Li2HgSnSe4 is a semiconductor whose band gap is 1.93 eV. For LiMo6Se8, the band gap is zero. The band gap in LiGe2N3 amounts to 4.16 eV. With a band gap of around 2.5 eV, Li2CdGeSe4 is a semiconductor.